What is the gap of SrCr2As2? It has none, as it is a metal. For HoFe0.5Cr0.5O3, E_g = 1.94 eV. CrOCl exhibits a gap of 2.8 eV. The gap of CrO3 (2.0 eV) is narrower than that of GdCrO3 (3.21 eV). BaCr2As2 has no gap: it is a metal.